Values from experiment

compound	resistivity (lab-measured) [μΩ cm]
Ti (P63/mmc, polycrystal, 273 K)	39
La7Pd3 (P63mc, hexagonal Th7Fe3-type, 300 K)	201.1
Mn5SiB2 (I4/mcm, polycrystal, 295 K)	150
Tm (P63/mmc, polycrystal, 295 K)	67.6
Tm2Fe3Si5 (P4/mnc, tetragonal Sc2Fe3Si5-type, in the basal plane, 300 K)	233
Ni2.40Ge1.01Te2 (P63/mmc, in the basal plane, 300 K)	95
MnFeCoGe (F-43m, polycrystal, 300 K)	316
WTe2 (Pmn21, in the basal plane, 295 K)	580
W (Pm-3n, film, 300 K)	195
CaSi (Cmcm, CrB type, 300 K)	61.8
LaAl1.04Si0.96 (I41/amd, 298 K)	35
ScSnPd2 (Fm-3m, polycrystal, 300 K)	86.38